Band gap
- RbSn₂Br₅: 3.08 eV
- Rb₂MnP₂Se₆: 2.41 eV
- Rb₃Sb₂Br₉: 2.48 eV
- Rb₂LiVO₄: 3.8 eV
- rubidium fluoride: 10.3 eV
- rubidium iodide: 6.1 eV